The accepted value for the band gap of BaHgSe₂ is approximately 1.56 eV.

The band gap of BaCu₁₃ is 0 eV, as it is metallic.